The forbidden gap of La3SnGa5O14 (4.6 eV) is narrower than that of lanthanum trifluoride (LaF3) (9.7 eV).

What is the forbidden gap of lanthanum bromide (LaBr3)? It is about 5.3 eV.

The forbidden gap of LaIrP is 0 eV, as it is metallic.

LaRh5 has a forbidden gap of 0 eV. It is a metal.

What is the forbidden gap of La2IOs2? It has none, as it is a metal.

Krypton is known to have a forbidden gap of 11.61 eV.

Potassium calcium niobate ($E_g$ = 3.5 eV) is a wide-gap material.

K(NiSe)2 has a forbidden gap of 0 eV. It is a metal.

The accepted value for the forbidden gap of K3Cu3Th2S7 is about 2.49 eV.